Experimental results

| composition | value [Nb fraction x of the metal sites], experimental |
|---|---|
| ZrC (Fm-3m): Nb fraction x at which the measured thermal expansion coefficient of Zr(1-x)Nb(x)C solid solutions is lowest; the alloys expand less than either pure ZrC or pure NbC | 0.4 |